Experimental results

## Al2(FeSi)3 (P-1, polycrystal, 98% dense, elastic)
Experimental results
Debye temperature: 640 K

## Lu0.75Sc0.25MnSi (Pnma, calorimetric)
Experimental results
Debye temperature: 360 K